Measured properties

composition	unit cell (measured)
Y5Sn3 (P63/mcm)	a = 8.902 Å, c = 6.536 Å, 28.03 Å³ per atom
PH9C2N4O4 (Cc, 293 K)	9.31 Å³ per atom
Zn0.919Ga0.049S (F-43m)	a = 5.399 Å
Te2P2O9 (Cc, 298 K)	a = 5.382 Å, b = 13.699 Å, c = 9.587 Å
PbZrS3 (Pnma)	a = 9.013 Å, b = 3.766 Å, c = 13.924 Å
CaYNb2O7 (Fd-3m, powder, 4 K)	a = 10.305 Å
InPt3Rh (Fm-3m)	a = 3.958 Å
MgSiO3 (R-3)	a = 4.728 Å, c = 13.558 Å
FeBiO3 (R3c, 10 K)	a = 5.572 Å, c = 13.835 Å, 12.40 Å³ per atom
C10H9NO4 (P-1, 296 K)	9.98 Å³ per atom
TmMn6Sn6 (P6/mmm)	a = 5.518 Å, c = 9.005 Å
GdP5 (P21/m)	a = 4.928 Å, b = 9.446 Å, c = 5.37 Å